Values from experiment

| formula | unit cell, measured |
|---|---|
| C6H7ON2 (P21/c, 288 K) | 9.33 Å³ per atom |
| TmPo (Fm-3m) | a = 6.256 Å, 30.61 Å³ per atom |
| K2PbO3 (P63/mcm) | a = 5.958 Å, c = 12.39 Å, 15.87 Å³ per atom |
| LaAsO4 (I41/a) | a = 5.169 Å |
| Cd2SiO4 (Fddd) | c = 11.805 Å |
| C10H28I4N2Pb (P21/c, 273 K) | 12.72 Å³ per atom |
| H9C3BrN (P21/c, 295 K) | 9.87 Å³ per atom |
| H16PbC5Br4N2 (P21/c, 293 K) | 12.67 Å³ per atom |
| BaZnBO3F (P-6) | c = 4.28 Å |
| LiCo6Ge6 (P6/mmm) | a = 5.048 Å, c = 7.729 Å, 13.12 Å³ per atom |
| KLuS2 (R-3m) | c = 21.871 Å |
| Cu2ZnSnSe4 (I-42m, powder) | a = 5.688 Å, c = 11.401 Å |